Measured properties

- BiSBr (Pnma): unit cell (experimental) a = 8.02 Å, b = 4.01 Å, c = 9.7 Å, 26.00 Å³ per atom
- ZrCo0.9Ni0.1 (Pm-3m): unit cell (experimental) a = 3.197 Å